- Nd2Ni5B4 (C2/m): unit cell (measured) a = 9.783 Å, b = 5.097 Å